Measured properties

- Al0.82In0.18N (P63mc, 90.3 nm, spectroscopic ellipsometry): band gap (lab-measured) 4.25 eV